The forbidden gap of Ba1.724H2.447Cl is 3.1 eV. How wide is the forbidden gap in RhSeCl? It's 1.4 eV.